Laboratory data

| formula | elastic constant C46 [GPa], lab-measured |
|---|---|
| Gd2SiO5 (P21/c) | 6.6 |